Measured properties

composition & method & melting point [K] \\
\hline
LaPO4 (P21/c) & experiment & 2345 \\
P2O5 (Fdd2) & experiment & 835 \\
Tm (P63/mmc) & experiment & 1818 \\
LaFeO3 (R-3c) & experiment & 2163 \\
Dy2S3 (I-43d, polycrystal) & experiment & 1971 \\
AgCl (Fm-3m) & experiment & 728 \\
Rb2S5 (P212121) & experiment & 504 \\
AlCo (Pm-3m) & experiment & 1946 \\
NaAlH4 (I41/a) & experiment & 453 \\
CdGeP2 (I-42d) & experiment & 1063 \\
Bi2Rh3SSe (C2/m) & experiment & 1166 \\
SrMoO4 (I41/a) & experiment & 1763 \\
SnF2 (P41212) & experiment & 486 \\
C14H20CuF12N2O2 (P2/c) & experiment & 392 \\
InI3 (P21/c) & experiment & 483 \\
FeCo2Si (Fm-3m, polycrystal) & experiment & 1520 \\
SrY2O4 (Pnma, polycrystal) & experiment & 2413 \\
NaNO2 (Immm) & experiment & 557 \\
NbO (Pm-3m) & experiment & 2213 \\
C23H32N2O4 (C2/c) & experiment & 374 \\
AgGaS2 (I-42d) & experiment & 1269 \\
SmPO4 (P21/c) & experiment & 2189 \\
TlCl (Pm-3m) & experiment & 704 \\
AmCl3 (P63/m) & experiment & 988 \\